The conduction band of NbCu3Se4 lies around 2.14 eV above its valence band.

YbSe has a 1.35 eV forbidden gap.

Li3Ge3Se6 is a semiconductor. Its forbidden gap is around 2.08 eV.

CsH3(SeO3)2's forbidden gap is around 4.77 eV.